The gap is 2.63 eV for ErV₂BiO₈, 1.79 eV for EuErCuSe₃, 1.6 eV for erbium manganite (ErMnO₃) and 0 eV for ErB₄Rh₄.